Sr₂MgSi₂O₇ is an insulator. Its gap is about 7.0 eV. Eg(BaMgF₄) = 9.5 eV.